Some typical values of the band gap are 4.37 eV for lithium iodate, 4.03 eV for lithium ditungstate (Li₂W₂O₇), 2.31 eV for lithium gallium ditelluride (LiGaTe₂) and 4.15 eV for lithium gallium sulfide.